The conduction band of Cr₂S₃ lies approximately 0.9 eV above its valence band.

HgCr₂S₄ is a semiconductor whose forbidden gap is 1.4 eV.

CuCrSnSe₄ has a 0.5 eV forbidden gap.

Cr₂B has no forbidden gap: it is a metal.

CrB has a forbidden gap of 0 eV. It is a metal.

Cs₂Cr₃As₃ has no forbidden gap: it is a metal.

HoFe0.5Cr0.5O3 is known to have a forbidden gap of 1.94 eV.

CrSiTe₃ has a 0.4 eV forbidden gap.

What is the forbidden gap of CrPS₄ (C2)? It is approximately 2.0 eV.

With a forbidden gap of 3.29 eV, TmCrO₃ is a wide-gap material.